Values from experiment

In the laboratory, Ir2Si (Pnma, a Vickers hardness, under 0.1 N, by microindentation, on an Ir/SiC diffusion couple) shows a hardness of 11.8 GPa.
According to lab measurements, ZrSi2 (Cmcm, a Vickers hardness, by indentation, on a hot-pressed polycrystal) has a hardness of 10.9 GPa.